For Tl3TaS4, Eg = 2.6 eV. Ta3Rh is metallic, so its band gap is 0 eV. Sr5Ta4O15 possesses a band gap of about 4.75 eV. (TaSe4)2I is a narrow-gap material with a band gap of 0.26 eV. SnTa3 is a metallic conductor, and has no band gap. Another example is SrCaTa2(NO2)2, with a band gap of 2.35 eV. Tantalum nitride (TaN) is metallic, so its band gap is 0 eV. What is the band gap of Ta7Fe3B8? It has none, as it is a metal. Ta3Si is a metallic conductor, and has no band gap. Pentatantalum trisilicide (Ta5Si3) is a metal, with no band gap.